PrNi₂B₂C has a band gap of 0 eV. It is a metal. Praseodymium sesquioxide (Pr₂O₃) has a band gap of around 3.8 eV.